Some typical values of the band gap are 0 eV for W2Zr and 1.2 eV for LaWN3.